Cd0.56Mg0.44Se
Band gap: 2.7 eV

Mg2Ge
Band gap: 0.54 eV

Ca0.98Mg0.02TiO3
Band gap: 3.44 eV

Tl2Mn2O7
Band gap: 1.6 eV